The band gap of CuTaO3 is 2.23 eV. $E_g$(ZnTa2O6) = 4.36 eV.